The bandgap in cobaltous iodate amounts to 3.7 eV. The bandgap of NaAu(IO3)4 is about 2.6 eV. Sodium iodide (NaI) has a wider bandgap (5.9 eV) than thallous iodide (2.8 eV).